Pb3O4 and Ba2YNbO6 have forbidden gaps of 2.14 and 3.8 eV, respectively. The forbidden gap of Gd2MoO6 is approximately 3.28 eV. NaBrO3 is characterized by a forbidden gap of around 4.85 eV. BiCuOS0.5Se0.5 is a semiconductor with a forbidden gap of 0.89 eV. What is the forbidden gap of Sr3GeOS4? It is around 4.1 eV. Zn3Ta2O8 has a forbidden gap of around 4.5 eV. Ba2ZnTeO6 has a forbidden gap of 3.52 eV. The forbidden gap in CuCrO2 amounts to 3.2 eV. Consider Gd3Ga3Al2O12, which has a forbidden gap of around 5.96 eV.